YbV₂BiO₈ exhibits a band gap of about 2.6 eV.

RbV₃Sb₅ is metallic, so its band gap is 0 eV.